Values from experiment

compound & method & unit cell \\
\hline
BaYbSn3 (Cmce, 293 K) & experiment & a = 15.871 Å, b = 9.387 Å, c = 17.212 Å, 32.05 Å³ per atom \\
ZnH4C2O6 (C2/c, 293 K) & experiment & 9.58 Å³ per atom \\
NiH20S2N2O14 (P21/c, 298 K) & experiment & 8.78 Å³ per atom \\
C5H9O3N2F (P212121, 143 K) & experiment & a = 4.986 Å, b = 9.162 Å, c = 16.117 Å, 9.20 Å³ per atom \\
Co2TiGe (Fm-3m) & experiment & a = 5.807 Å \\
CaB12H12 (C2/c, 293 K) & experiment & 9.31 Å³ per atom \\
H13C6NCl2 (P212121, 200 K) & experiment & a = 6.009 Å, b = 10.118 Å, c = 14.353 Å, 9.92 Å³ per atom \\
CoCr0.5Dy0.05Fe1.45O4 (Fd-3m) & experiment & a = 8.367 Å \\
K4ZnP2 (R-3m) & experiment & c = 26.101 Å \\
VI2 (P-3m1) & experiment & c = 6.76 Å \\
ReH4NO4 (I41/a, 40 K) & experiment & a = 6.001 Å, c = 12.399 Å, 11.16 Å³ per atom \\
Ca3.47Lu0.53Bi3 (I-43d, cubic anti-Th3P4, 200 K) & experiment & a = 9.555 Å \\
Fe2GeO4 (Fd-3m, powder, 8 K) & experiment & a = 8.405 Å \\
LiFeAs (P4/nmm, tetragonal 111 type) & experiment & c = 6.357 Å \\
Eu0.95Fe4Sb12 (Im-3, 296 K) & experiment & a = 9.172 Å \\
CoAl2O4 (Fd-3m, ceramic, normal spinel, 300 K) & experiment & a = 8.107 Å \\
C8H8N2S (P-1, 298 K) & experiment & 10.66 Å³ per atom \\
La2CuO4 (Cmce) & experiment & a = 5.352 Å, b = 13.157 Å, c = 5.4 Å, 13.58 Å³ per atom \\
Cu0.261Pd1.434Sn (P63/mmc) & experiment & a = 4.37 Å, c = 5.565 Å \\
Na2Gd2MgSi4O12F2 (P21/c) & experiment & 12.16 Å³ per atom \\
CuP2H8CN2O5 (C2/c, 100 K) & experiment & 9.81 Å³ per atom \\
Li2H2SO5 (P21) & experiment & a = 5.455 Å, b = 4.869 Å, c = 8.176 Å \\
V0.985Zn0.015O2 (C2/m, doped, monoclinic VO2(B)) & experiment & a = 12.104 Å, b = 3.697 Å, c = 6.452 Å \\
BaMg4Si3 (P4/mmm, 293 K) & experiment & a = 4.612 Å, c = 8.615 Å, 22.90 Å³ per atom \\